Values from experiment

SnH5C3I3N2 (Pc, 293 K) | experimental | unit cell 19.95 Å³ per atom
HoAgS2 (P21) | experimental | unit cell 21.78 Å³ per atom
KFeS2 (C2/c) | experimental | unit cell a = 7.084 Å, b = 11.303 Å, c = 5.394 Å
KCo2Se2 (I4/mmm, powder) | experimental | unit cell a = 3.841 Å, c = 13.802 Å
Fe4As5O13 (P-1) | experimental | unit cell 13.43 Å³ per atom
Cs3BiP4PbO14 (P212121, 293 K) | experimental | unit cell a = 9.424 Å, b = 9.726 Å, c = 17.529 Å, 17.46 Å³ per atom
PdSb (P63/mmc) | experimental | unit cell a = 4.076 Å
CoSn2 (I4/mcm, 295 K) | experimental | unit cell c = 5.458 Å
CHN2 (P21/c, 293 K) | experimental | unit cell 10.52 Å³ per atom
Nb2CuC (P63/mmc, powder) | experimental | unit cell a = 3.153 Å, c = 13.587 Å
RbNa2AuO2 (Pnnm) | experimental | unit cell a = 5.59 Å, b = 9.928 Å, c = 4.086 Å, 18.90 Å³ per atom
U2NiAs2H24O24 (P-1) | experimental | unit cell 10.63 Å³ per atom
LaCoIn5 (P4/mmm) | experimental | unit cell a = 4.639 Å, c = 7.615 Å
MoS0.2Se1.8 (P63/mmc) | experimental | unit cell a = 3.269 Å
In4Te3 (Pnnm) | experimental | unit cell a = 12.749 Å
C18H18ClN3O4 (P1, 120 K) | experimental | unit cell 9.96 Å³ per atom